Sr2Sb2S3O2
Band gap: 2.44 eV

Lu2SO2
Band gap: 4.48 eV

Rb2Gd4Cu4S9
Band gap: 1.94 eV

AgBi3S5
Band gap: 0.6 eV

ScS
Band gap: 0 eV

Ba3Sc0.5In1.5O5Cu2S2
Band gap: 2.09 eV